Band gap
- Bi3Te: 0 eV
- Mo6Te8: 0 eV
- Pb0.85Sn0.15Te: 0.11 eV
- CsZnLaTe3: 2.12 eV
- Se0.5Te0.5: 0.75 eV
- GeBi4Te7: 0.21 eV
- TaPdTe5: 0 eV
- RbCuTeS3: 1.95 eV
- Cd0.2595Hg0.7405Te: 0.16 eV
- Ba3Zn6(TeO6)(Si2O7)2: 4.4 eV